Laboratory data

By experiment, one obtains for MgGa2S4 (C2/c) a unit cell of 20.81 Å³ per atom. Measurements on Au (Fm-3m, fcc) yield a unit cell of a = 4.08 Å. Measurements on Y1.2La0.8Ni7 (R-3m, 3-layer polytype) yield a unit cell of a = 5.007 Å, c = 36.483 Å. Measurements on Na2MgPb (P63/mmc, 293 K) yield a unit cell of a = 5.11 Å, c = 10.171 Å, 28.75 Å³ per atom.